Measured properties

MgTa2O6 (P42/mnm, powder) by measurement -> bulk modulus 205.8 GPa
UB4 (P4/mbm, polycrystal) by measurement -> bulk modulus 194.2 GPa
AsS (P21/c) by measurement -> bulk modulus 8.1 GPa
YbS (Fm-3m, powder) by measurement -> bulk modulus 72 GPa
Zr3N4 (I-43d, give or take 20, corrected for porosity, by picosecond laser ultrasonics, on a porous, oxygen-bearing polycrystal) by measurement -> bulk modulus 217 GPa
Si(NiO2)2 (Pnma) by measurement -> bulk modulus 164.5 GPa
Fe2TiO4 (Fd-3m, powder, spinel (low-pressure phase), 300 K) by measurement -> bulk modulus 144 GPa
Mg(OH)2 (P-3m1, brucite (CdI2-type, trigonal), 300 K) by measurement -> bulk modulus 36.7 GPa
Sb2Te3 (R-3m, powder, rhombohedral (phase I)) by measurement -> bulk modulus 40.6 GPa
Cr2O3 (R-3c, powder) by measurement -> bulk modulus 231 GPa
HoVO4 (I41/amd, powder) by measurement -> bulk modulus 143 GPa
Rh (Fm-3m, powder, 295 K) by measurement -> bulk modulus 251 GPa
CrN (Pnma, powder, 295 K) by measurement -> bulk modulus 262 GPa
KZnF3 (Pm-3m) by measurement -> bulk modulus 77.6 GPa
Sm2Sn2O7 (Fd-3m, powder) by measurement -> bulk modulus 193.8 GPa
Nb (Im-3m, bcc) by measurement -> bulk modulus 169 GPa